Bi1.1Sb0.9Te2S is characterized by a gap of approximately 0.36 eV. Another example is In2Cu0.9AgTe4, with a gap of 0.89 eV. The accepted value for the gap of Hg₂GeTe₄ is 0.4 eV. Bi1.5Sb0.5Te1.7Se1.3 has a gap of approximately 0.24 eV. The gap of Mo₃Tc is 0 eV, as it is metallic. Terbium dodecaboride (TbB₁₂) has a gap of 0 eV. It is a metal. $E_g$(TbV₂BiO₈) = 2.62 eV. CsCdTbSe₃ has a gap of 2.67 eV. Terbium(IV) oxide is a semiconductor. Its gap is 2.0 eV. Terbium sesquioxide (Tb₂O₃) has a gap of about 3.8 eV.